Values from experiment

composition & method & unit cell \\
\hline
CaB2H4O6 (P21/c) & experiment & 8.00 Å³ per atom \\
Mo0.60Re0.40 (Im-3m) & experiment & a = 3.126 Å \\
K3CoC6N6 (P21/c, 293 K) & experiment & 18.09 Å³ per atom \\
Ti4.968Si2.648Al0.392 (P63/mcm) & experiment & a = 7.479 Å, c = 5.164 Å \\
ZnO (P63mc, powder, wurtzite, 300 K) & experiment & c = 5.211 Å \\
NaC2O2N4H7 (Pnma, 293 K) & experiment & a = 6.96 Å, b = 7.029 Å, c = 12.127 Å, 9.27 Å³ per atom \\
FeGeO3 (C2/c) & experiment & 11.40 Å³ per atom \\
CaPd3O4 (Pm-3n, powder, cubic NaPt3O4 type) & experiment & a = 5.747 Å \\
Ba2Cu2Ni(SO)2 (I4/mmm, powder) & experiment & a = 3.999 Å, c = 19.274 Å \\
ZnFe8Co3O16 (Fd-3m, 295 K) & experiment & a = 8.394 Å \\
TiS (P63/mmc) & experiment & a = 3.305 Å, c = 6.36 Å \\
Ta0.985S2 (P-3m1, doped, 1T, nearly-commensurate CDW) & experiment & c = 5.9 Å \\
Ag2PdS (Cmcm, powder) & experiment & a = 7.984 Å, b = 5.926 Å, c = 5.745 Å \\
Gd2SbO2 (I4/mmm, 293 K) & experiment & a = 3.89 Å \\
Mn3As (Cmcm) & experiment & b = 16.29 Å \\
BePo (F-43m) & experiment & a = 5.827 Å \\